By experiment, one obtains for C10H10Cl2HgN6O2 (P-1, 298 K) a unit cell of a = 3.845 Å, b = 6.417 Å, c = 14.854 Å.
Measurements on TaS3 (P21/m) yield a unit cell of 18.56 Å³ per atom.
By experiment, one obtains for RbCuC2 (P42/mmc, powder, 10 K) a unit cell of a = 4.936 Å, c = 8.173 Å.
By experiment, one obtains for C3H8O3N6 (P212121, 85 K) a unit cell of a = 6.717 Å, b = 7.806 Å, c = 14.633 Å, 9.59 Å³ per atom.
Measurements on Sn3PO4F3 (R3) yield a unit cell of a = 11.87 Å, c = 4.69 Å, 17.34 Å³ per atom.
By experiment, one obtains for C6H14N4O6 (P21/c, 200 K) a unit cell of a = 5.108 Å, b = 10.539 Å, c = 10.223 Å.
Measurements on ZrHg3 (Pm-3m) yield a unit cell of a = 4.365 Å, 20.79 Å³ per atom.
Measurements on TmClWO4 (P-1) yield a unit cell of a = 5.964 Å, c = 6.855 Å.
By experiment, one obtains for EuPdSb (Pnma) a unit cell of b = 4.691 Å.
Measurements on KY2CuS4 (Cmcm) yield a unit cell of a = 3.947 Å, b = 13.345 Å, c = 13.668 Å, 22.50 Å³ per atom.
Measurements on Mg13Ir3 (R-3c) yield a unit cell of a = 16.07 Å, c = 8.449 Å, 19.68 Å³ per atom.
Measurements on CsMnO4 (Pnma) yield a unit cell of a = 10.063 Å, b = 5.801 Å, c = 7.944 Å, 19.32 Å³ per atom.